Bandgap
- CsTe₂O₆: 1.36 eV
- Tl₂GeTe₅: 0.17 eV